Reported measurements

## SiO2 (Pnnm, 333 K)
Measured results
unit cell: a = 7.421 Å, b = 14.066 Å, c = 18.726 Å, 18.10 Å³ per atom